Table 7. Bandgap of some solids
Material	E_g (eV)
CdSiP₂	2.2
Ca₂Si₅N₈	4.96
Na₈Si₄₆	0
FeSi₄P₄	1.18
Ce₃Br(SiS₄)₂	2.82
CeRuSi₃	0